Forbidden gap
- rubidium iodate (RbIO3): 4.0 eV
- RbSnAsS5: 2.07 eV
- Rb1.54Cu0.77Ti7.23O16: 2.35 eV
- rubidium iodide: 6.1 eV
- rubidium tetrachloroaurate: 2.37 eV
- Rb2Ag2GeSe4: 1.83 eV
- rubidium hexachlorostannate: 4.42 eV
- rubidium bromide (RbBr): 7.4 eV
- RbBiGeS4: 2.23 eV
- RbPb2Br5: 3.51 eV